Values from experiment

Researchers measured K(CoSe)2 (I4/mmm, powder) and found that its unit cell is c = 13.7 Å.